Some typical values of the band gap are 1.76 eV for BiOBr0.375I0.625, 1.0 eV for PrMnO₃, 2.25 eV for NaCu₂O₂, 6.69 eV for Y₂SiO₅, 1.86 eV for Bi₂BrIO₂, 1.78 eV for DyMn₂O₅, 3.1 eV for LiVO₃, 0.31 eV for Dy₄Ti(SeO)₄, 2.14 eV for Pb₃O₄ and 2.4 eV for Sr₃Sc₂Ag₂Se₂O₅.